The band gap is 4.32 eV for K₂Pb₃C₃O₉F₂, 2.36 eV for K₂Sn₂S₅, 7.0 eV for KH₂PO₄, 1.82 eV for KSb₅S₈, 11.61 eV for Kr, 0 eV for LaRu₂As₂, 0 eV for La₄Bi₃, 1.4 eV for La₂MnNiO₆, 0 eV for LaVSb₃ and 0 eV for LaCuSb₂.